CuAlS₂
Band gap: 3.5 eV

Cu2ZnSn0.8Si0.2Se4
Band gap: 1.3 eV